Values from experiment

formula, source, value [Se fraction x of the S sites]
GdPS (Pnma): Lowest Se fraction x in GdPS1-xSex at which the crystal was found to have changed from Pnma (armchair P chains) to Imma (dimer-like P layers); a crystal with x = 0.1 is still Pnma, measured, 0.25